With a band gap of about 6.2 eV, barium metaborate is an insulator.

CsBe₂BO₃F₂ is known to have a band gap of approximately 8.23 eV.

LBO (LiB₃O₅) exhibits a band gap of 7.78 eV.

The band gap of terbium dodecaboride is 0 eV, as it is metallic.

Eg(Bi₂ZnOB₂O₆) = 3.03 eV.

Take the band gap of K₃Ta₃B₂O₁₂ to be approximately 4.0 eV.